The bandgap of Sr2GaSbO6 is 3.83 eV. $E_g$(BGGS (BaGa2GeS6)) = 3.26 eV.